Tin diiodide is known to have a band gap of about 2.4 eV.

Arsenic(III) iodide has a band gap of 2.08 eV.

Antimony selenoiodide (SbSeI) is a semiconductor whose band gap is 1.7 eV.

La₃Ge₂S₈I exhibits a band gap of 3.1 eV.

Potassium hexaiodotellurate(IV) is known to have a band gap of about 1.38 eV.

The band gap in bismuth selenoiodide amounts to 1.32 eV.

Sn2SbS1.8Se0.2I3 (E_g = 1.6 eV) is a semiconductor.

For CuH₃C₄IN, the band gap is approximately 2.28 eV.

Cs₂PbI₂Cl₂ and potassium iodide (KI) have band gaps of 3.04 and 6.2 eV, respectively.